AuZn3 is metallic, so its energy gap is 0 eV. The energy gap in Zn0.05Cd0.95S amounts to 2.48 eV. ZnAs is characterized by an energy gap of about 0.9 eV. Cs2ZnGe3Se8 exhibits an energy gap of 2.31 eV. With an energy gap of approximately 1.8 eV, YbTe is a semiconductor. YbAs is metallic, so its energy gap is 0 eV.